For Bi2Rb, the band gap is zero. Eg(Rb2CuCl2Br2) = 1.88 eV.